The bandgap of CaMg2N2 is 3.2 eV.

With a bandgap of 6.05 eV, Na2Ca2(CO3)3 is an insulator.